Th₃Al₂ is a metallic conductor, and has no band gap.

The conduction band of AlSnBO₄ lies 3.73 eV above its valence band.

UAu₂Al is a metallic conductor, and has no band gap.

Aluminum arsenide (AlAs) is characterized by a band gap of 2.16 eV.